Experimental results

Experiments find that Si (Fd-3m, (111) face) has an ionisation energy of 5.2 eV.

Experiments find that Kr (Fm-3m, film) has an ionisation energy of 12 eV.